Values from experiment

| formula | unit cell, experimental |
|---|---|
| NiF2 (P42/mnm) | a = 4.65 Å, c = 3.08 Å, 11.1 Å³ per atom |
| Al2.4Ga1.6Bi2O9 (Pbam, 293 K) | a = 7.8 Å, b = 8.17 Å, c = 5.75 Å |
| ZnSb (Pbca, orthorhombic ZnSb, 9 K) | a = 6.16 Å |
| Cs2SiF6 (Fm-3m) | a = 8.89 Å |
| Th3B2C3 (P2/m) | a = 3.7 Å |
| UNI (P4/nmm) | a = 3.99 Å, c = 9.2 Å |
| Ni1.9Pt0.1MnGa (Immm, 7M-like incommensurate martensite, 10 K) | a = 4.24 Å, b = 5.55 Å, c = 4.21 Å |
| CeIrGe3 (I4mm, 300 K) | a = 4.4 Å |